compound, source, unit cell
"C4H8N2O2S (P-1, 173 K)", measured, a = 5.777 Å
"C7H13Cl2N (P212121, 293 K)", measured, "a = 8.312 Å, b = 9.493 Å, c = 11.608 Å, 9.96 Å³ per atom"
SmF3 (Pnma), measured, "a = 6.676 Å, b = 7.062 Å, c = 4.411 Å, 13.00 Å³ per atom"
"CeNiSb3 (Pbcm, 298 K)", measured, "a = 12.917 Å, b = 6.121 Å, c = 12.093 Å, 23.90 Å³ per atom"
"H3C2N (Cmc21, 206 K)", measured, "a = 6.187 Å, b = 5.282 Å, c = 7.887 Å, 10.74 Å³ per atom"
"C8H6Br2CdN4 (Cmcm, 223 K)", measured, "a = 11.755 Å, b = 11.962 Å, c = 7.869 Å, 13.17 Å³ per atom"
"CaRuO3 (Pnma, powder)", measured, "a = 5.528 Å, b = 7.663 Å, c = 5.359 Å"
SrTaO2N (I4/mcm), measured, "a = 5.703 Å, c = 8.054 Å"
BaDy2NiO5 (Immm), measured, "a = 3.773 Å, b = 5.777 Å, c = 11.352 Å, 13.75 Å³ per atom"
"CH2O2N3 (P-1, 153 K)", measured, 10.45 Å³ per atom
"C6H2F2IN (P-1, 150 K)", measured, 14.49 Å³ per atom
Ti3N1.29 (R-3m), measured, "a = 2.981 Å, c = 21.664 Å"